Ti₆Sn₅
Band gap: 0 eV

Cu₃LiSn₂O₆
Band gap: 2.2 eV

FeSn
Band gap: 0 eV

HfNiSn
Band gap: 0.49 eV

Sn₃O₄
Band gap: 2.9 eV

Tl₂Sn(AsS₃)₂
Band gap: 1.68 eV

Cu2ZnSn0.5Ge0.5S4
Band gap: 1.94 eV

Pb0.8Sn0.2S
Band gap: 1.22 eV

SnS1.6Se0.4
Band gap: 1.9 eV

SnIn₄S₈
Band gap: 2.0 eV